Band gap
- CaNbO2N: 2.0 eV
- Nb3Ag: 0 eV
- Sr2YNbO6: 3.9 eV
- NbCl5: 2.7 eV
- LiNb0.11Ta0.89O3: 4.01 eV
- PtNb: 0 eV